Eg(chromium(III) tantalate (CrTaO4)) = 2.82 eV.

K7TaAs4 possesses a bandgap of 1.8 eV.

Tantalum nitride is a metal, with no bandgap.

FeTa3S6 is a metal (Eg = 0 eV).

SrCaTa2(NO2)2 has a 2.35 eV bandgap.

CrTa3S6 is a metal, with no bandgap.

K3Ta3Si2O13 is a wide-gap material. Its bandgap is approximately 4.1 eV.

The bandgap of TaV2 is 0 eV, as it is metallic.

The bandgap in cobalt(II) tantalate (CoTa2O6) amounts to approximately 3.22 eV.

Ta3PbS6 is metallic, so its bandgap is 0 eV.